Scandium monophosphide's forbidden gap is approximately 1.1 eV.

PdAuScAl is a metal (Eg = 0 eV).

Ba₂ScSbO₆ is characterized by a forbidden gap of 4.2 eV.

With a forbidden gap of 4.52 eV, scandium iodate (Sc(IO₃)₃) is a wide-gap material.